Take the band gap of In0.14Ga0.86Sb to be around 0.55 eV. UCoGa is a metal, with no band gap. For Eu₂Ga₃Ir, the band gap is zero. With a band gap of around 3.29 eV, Na₂Ga₂GeS₆ is a wide-gap material.